Manganese thiogallate (MnGa2S4) is a wide-gap material with a bandgap of 3.47 eV.

The bandgap in ytterbium sesquisulfide (Yb2S3) amounts to around 2.38 eV.

It takes 1.6 eV to lift an electron across the bandgap of Cu3DyS3.

For mercuric sulfide (HgS), E_g = 2.0 eV.

For HfS0.8Se1.2, the bandgap is approximately 1.54 eV.

K2Hg3Sn2S8 has a 2.4 eV bandgap.